The bandgap of Ca3Ir4Ge4 is 0 eV, as it is metallic. Pb2Ge(SeO3)4 is characterized by a bandgap of about 4.1 eV. Take the bandgap of Li4CdGe2S7 to be about 3.6 eV. Ge5La is a metal (Eg = 0 eV). SrCdGeSe4 is known to have a bandgap of around 1.9 eV. TaGe2 is a metallic conductor, and has no bandgap.